The band gap is 0 eV for CaKFe4As4, 2.05 eV for KAl0.33Te1.67O6, 1.1 eV for K3Sb (α), 3.5 eV for KBa2Ta3O10, 2.92 eV for KAg2PS4, 1.89 eV for K2SnAs2S6, 7.4 eV for KBr, 3.0 eV for K4GeP4S12, 3.9 eV for K2ZnS2 and 2.3 eV for KInSnS4.